Measurements on Ba3SnSb2Se8 (Pnma, powder, orthorhombic Sr3GeSb2Se8-type, UV-vis diffuse reflectance, 298 K) yield a band gap of 0.97 eV.

Measurements on CaSnO3 (R-3, powder, optical absorption) yield a band gap of 4.4 eV.

By experiment, one obtains for CuBS2 (I-42d, powder, UV-Vis diffuse reflectance) a band gap of 3.61 eV.

Measurements on SnSe0.9Te0.1 (Pnma, 95% dense, UV-Vis-NIR reflectance) yield a band gap of 0.76 eV.